Fe2P is a metallic conductor, and has no bandgap. Going from ZnSnP14 to SrZn2P2, the bandgap rises from 1.6 eV to 1.7 eV. The bandgap of BaOs4P12 is 0 eV, as it is metallic.